Measured properties

LaCl3 (P63/m, for ³⁵Cl, at about 293 K, by solid-state NMR, on a powder, for Cl) by measurement -> quadrupole coupling 7.9 MHz
BeO (P63mc, for ⁹Be, by nuclear magnetic resonance, on a single crystal, for Be) by measurement -> quadrupole coupling 0.039 MHz
KHCO3 (P21/c, give or take 0.2, for ³⁹K, by nuclear magnetic resonance, for K) by measurement -> quadrupole coupling 1.5 MHz